Some typical values of the energy gap are 1.9 eV for SrCdGeSe4 and 1.65 eV for SnS1.4Se0.6.